Take the band gap of Al0.9In1.1Se3 to be about 2.3 eV. TlInS2 is known to have a band gap of 2.2 eV.